Band gap
- C22H18NPCuI: 2.3 eV
- Sr2InO3CuSe: 1.88 eV